{"formula": "KClO3 (P21/m)", "source": "experimental", "highest zone-centre phonon [cm⁻¹]": 982}
{"formula": "ZnPS3 (C2/m, 293 K)", "source": "experimental", "highest zone-centre phonon [cm⁻¹]": 578}
{"formula": "Pb2MgTeO6 (Fm-3m, powder)", "source": "experimental", "highest zone-centre phonon [cm⁻¹]": 761}
{"formula": "SnBi2Te4 (R-3m)", "source": "experimental", "highest zone-centre phonon [cm⁻¹]": 131}
{"formula": "ScVO4 (I41/a, powder)", "source": "experimental", "highest zone-centre phonon [cm⁻¹]": 826}
{"formula": "MnO (Fm-3m, rock salt, paramagnetic, 300 K)", "source": "experimental", "highest zone-centre phonon [cm⁻¹]": 268}
{"formula": "C6H4N2O4 (P21/c, powder)", "source": "experimental", "highest zone-centre phonon [cm⁻¹]": 3100}
{"formula": "Bi2Te3 (R-3m)", "source": "experimental", "highest zone-centre phonon [cm⁻¹]": 132}
{"formula": "K2SnCl6 (Fm-3m, powder)", "source": "experimental", "highest zone-centre phonon [cm⁻¹]": 322}
{"formula": "GeO2 (P3121)", "source": "experimental", "highest zone-centre phonon [cm⁻¹]": 960}
{"formula": "TmAsO4 (I41/amd)", "source": "experimental", "highest zone-centre phonon [cm⁻¹]": 900}
{"formula": "LaSb5O12 (R-3m, powder)", "source": "experimental", "highest zone-centre phonon [cm⁻¹]": 794}
{"formula": "TaAs (I41md, at room temperature, by polarised Raman scattering, on a single crystal)", "source": "experimental", "highest zone-centre phonon [cm⁻¹]": 261}
{"formula": "K2LiSc0.99Cr0.01F6 (Fm-3m, 295 K)", "source": "experimental", "highest zone-centre phonon [cm⁻¹]": 527}
{"formula": "MgCO3 (R-3c)", "source": "experimental", "highest zone-centre phonon [cm⁻¹]": 1450}
{"formula": "Si0.14Ge0.86 (Fd-3m, diamond-type random alloy)", "source": "experimental", "highest zone-centre phonon [cm⁻¹]": 459}